The valence and conduction bands of germanium monophosphide (GeP) are separated by about 0.9 eV.

Rhodium diphosphide has a 1.0 eV bandgap.